Reported measurements

| compound | unit cell, lab-measured |
|---|---|
| Tb2Sn2O7 (Fd-3m, powder, cubic pyrochlore, 300 K) | a = 10.426 Å |
| FeNi (Fm-3m) | a = 3.587 Å |
| CsGaSb4 (Pnma, powder) | a = 10.742 Å, b = 4.219 Å, c = 18.448 Å |
| Cu11Sb3 (Amm2) | a = 4.324 Å, b = 19.08 Å, c = 4.724 Å, 13.92 Å³ per atom |
| DyMnGe (Pnma) | a = 7.037 Å, b = 4.094 Å, c = 8.092 Å, 19.43 Å³ per atom |
| SiH12N2O4F6 (C2/c) | 8.07 Å³ per atom |
| H7C5SNO5 (P21/c, 100 K) | 10.17 Å³ per atom |
| ZrGe3C2N2O9 (Pc) | 16.99 Å³ per atom |
| LiAuF4 (C2/c) | 12.22 Å³ per atom |
| C2H3ON (P21/c, 120 K) | 8.22 Å³ per atom |
| H6C2SN3ClO (P21/c, 120 K) | 10.94 Å³ per atom |
| Bi0.88Sm0.12Fe0.9Mn0.1O3 (Pnma, Pnam setting, 300 K) | a = 5.588 Å, b = 11.214 Å, c = 15.615 Å |
| Mn3CoGe (P213, powder, 10 K) | a = 6.374 Å |
| La2Hf0.6Zr1.4O7 (Fd-3m, 99.9% dense) | a = 10.797 Å |
| Ce2CoSi3 (P6/mmm) | a = 8.104 Å, c = 4.197 Å, 19.89 Å³ per atom |
| Cu3Sn (Cmcm, orthorhombic long-period superlattice, 300 K) | a = 5.522 Å, b = 47.772 Å, c = 4.328 Å |